Laboratory data

According to lab measurements, CsAgCl2 (Cmcm, powder, UV-vis spectrum) has an optical gap of 4.17 eV. In the laboratory, LiI (Fm-3m, lowest exciton peak) shows an optical gap of 5.94 eV. According to lab measurements, GeTe (R3m, film, alpha, rhombohedrally distorted rocksalt, FTIR transmittance and reflectance, 300 K) has an optical gap of 0.59 eV. In the laboratory, Zn0.95Ga0.05O (P63mc, film, Tauc plot) shows an optical gap of 3.52 eV. According to lab measurements, AgIn0.95Sn0.05O2 (R-3m, film, optical absorption) has an optical gap of 4.4 eV. In the laboratory, CrVO4 (Cmcm, from a Tauc plot for direct transitions, at room temperature, by optical absorption, on a pressed polycrystalline pellet) shows an optical gap of 2.62 eV. According to lab measurements, In1.98Sn0.02O3 (Ia-3, doped, diffuse reflectance) has an optical gap of 3.38 eV. In the laboratory, Li2W2O7 (P-1, powder, absorption onset in UV-Vis diffuse reflectance) shows an optical gap of 4.03 eV. In the laboratory, Cs3Sb2Cl9 (P321, powder, diffuse reflectance) shows an optical gap of 2.96 eV. In the laboratory, Ti(SnO2)2 (P42/mbc, roughly, the onset of the photovoltage, at an unstated temperature, by surface photovoltage spectroscopy, on a powder) shows an optical gap of 1.5 eV. In the laboratory, WSeS (P63/mmc, 1 layer, micro-photoluminescence peak) shows an optical gap of 1.77 eV. In the laboratory, Cu2O0.91N0.09 (Pn-3m, film, optical absorption) shows an optical gap of 2.5 eV. In the laboratory, WS1.88Te0.12 (R3m, nanostructure, 1 layer, photoluminescence, 295 K) shows an optical gap of 1.91 eV. In the laboratory, WSe2 (P63/mmc, monolayer, 2H monolayer, photoluminescence, 300 K) shows an optical gap of 1.64 eV. According to lab measurements, PbBr2 (Pnma, two-photon excitation spectroscopy, 8 K) has an optical gap of 3.93 eV. In the laboratory, WS1.87Se0.31 (P63/mmc, film, 1 layer, optical absorption edge) shows an optical gap of 1.88 eV.